BiOIO₃ is known to have a band gap of 3.2 eV.

Ba2As1.25Bi0.75Se5 is a semiconductor. Its band gap is around 1.37 eV.

How wide is the band gap in Li₃Bi? It's around 0.7 eV.

The valence and conduction bands of PbBi₂Se₄ are separated by 0.32 eV.

BiOF is characterized by a band gap of around 3.6 eV.

What is the band gap of Bi₂InTaO₇? It is 2.81 eV.